bismuth selenide iodide
Forbidden gap: 1.32 eV

bismuth disulfide (BiS2)
Forbidden gap: 1.1 eV